Take the bandgap of Hg7InS6Cl5 to be approximately 2.54 eV.

It takes about 4.75 eV to lift an electron across the bandgap of cesium cadmium chloride.

Consider CsSnCl1.5Br1.5, which has a bandgap of around 2.26 eV.

What is the bandgap of strontium chloride? It is 7.5 eV.